Laboratory data

As measured, Cr0.951Fe0.049 (Im-3m, for Cr, 4.2 K) is found to have an ordered moment of 0.73 μB.
As measured, K2FeCu3S4 (I4/mmm, powder, tetragonal ThCr2Si2 type, for Fe, 1.7 K) is found to have an ordered moment of 3.02 μB.
As measured, CrSBr (Pmmn, at 1.8 K, by neutron diffraction, on a powder, for Cr) is found to have an ordered moment of 3.09 μB.
FeMnVGa (Fm-3m, disordered L2_1-type Heusler, Fe/Mn mixed 50:50, for Mn, 3 K) was studied experimentally, and its ordered moment equals 0.81 μB.
As measured, Eu2MnSi2O7 (P-421m, powder, for Eu, 3 K) is found to have an ordered moment of 7.3 μB.
LaCr0.78V0.22Sb3 (Pbcm, for Cr, 2 K) was studied experimentally, and its ordered moment equals 1.37 μB.
Co0.99Ta3S6 (P6322, for Co) was studied experimentally, and its ordered moment equals 1.37 μB.
As measured, NdMnSi2 (Cmcm, below 40 K, by neutron diffraction, for Nd) is found to have an ordered moment of 1.8 μB.
DyTiSi (P4/nmm, give or take 0.3, at 2 K, by neutron diffraction, on a powder, for Dy) was studied experimentally, and its ordered moment equals 9.4 μB.
As measured, Mn3N2 (I4/mmm, powder, for Mn, 11 K) is found to have an ordered moment of 3.4 μB.
CaCu3Ti4O12 (Im-3, at 2 K, by neutron diffraction, on a single crystal, for Cu) was studied experimentally, and its ordered moment equals 0.796 μB.
As measured, Co4N (Pm-3m, film, for Co, 300 K) is found to have an ordered moment of 1.43 μB.
Fe2TeO6 (P42/mnm, roughly, at 3 K, by neutron diffraction, on a polycrystal, for Fe) was studied experimentally, and its ordered moment equals 4.35 μB.
Cr4FeCuS8 (F-43m, powder, for Cr) was studied experimentally, and its ordered moment equals 2.7 μB.
InPdU (P-62m, at a low temperature, for U) was studied experimentally, and its ordered moment equals 1.5 μB.
Nd2O3 (P-3m1, ceramic, trigonal A-type, for Nd, 0.28 K) was studied experimentally, and its ordered moment equals 1.87 μB.
CrBiO3 (C2/c, by neutron diffraction, for Cr) was studied experimentally, and its ordered moment equals 2.55 μB.
FeC2(SN)2 (C2/m, powder, for Fe, 10 K) was studied experimentally, and its ordered moment equals 4.95 μB.
Ni(AsO3)2 (P-31m, for Ni) was studied experimentally, and its ordered moment equals 2.11 μB.
CuFeS2 (I-42d, at 4.2 K, by neutron diffraction, on a powdered natural specimen, for Fe) was studied experimentally, and its ordered moment equals 3.57 μB.
As measured, GaV4S8 (R3m, powder, rhombohedral lacunar spinel, for V, 1.5 K) is found to have an ordered moment of 0.22 μB.
FeCrAs (P-62m, powder, hexagonal Fe2P type, for Fe, 4.2 K) was studied experimentally, and its ordered moment equals 0.1 μB.
Cr2FeS4 (Fd-3m, powder, for Fe, 4 K) was studied experimentally, and its ordered moment equals 3.69 μB.
As measured, Ba0.78K0.22Fe2As2 (Fmmm, for Fe, 1.7 K) is found to have an ordered moment of 0.55 μB.
Cu1.07Mn0.93O2 (C2/m, doped, monoclinic crednerite, for Mn, 4 K) was studied experimentally, and its ordered moment equals 1.89 μB.
Ba2NiOsO6 (P-3m1, powder, for Ni, 5 K) was studied experimentally, and its ordered moment equals 1.47 μB.
As measured, BaFe2As2 (I4/mmm, in the orthorhombic phase that forms on cooling, at 5 K, by neutron diffraction, on a powder, for Fe) is found to have an ordered moment of 0.87 μB.
Fe0.85Co0.15Pt (P4/mmm, 22 nm, L1_0 ordered, for Fe, 300 K) was studied experimentally, and its ordered moment equals 2.36 μB.
As measured, Cu(NCS)2 (P-1, powder, triclinic chain structure, for Cu, 1.4 K) is found to have an ordered moment of 0.3 μB.
YMnO3 (Pnma, the amplitude of a sinusoidal modulation, at 1.7 K, by neutron diffraction, on a polycrystal, for Mn) was studied experimentally, and its ordered moment equals 3.89 μB.
CuGaCr4S8 (Imm2, powder, orthorhombic distorted breathing pyrochlore, for Cr, 2 K) was studied experimentally, and its ordered moment equals 2.47 μB.
As measured, FeHO2 (Pnma, at 65 K, by neutron diffraction, on a powder, for Fe) is found to have an ordered moment of 3.64 μB.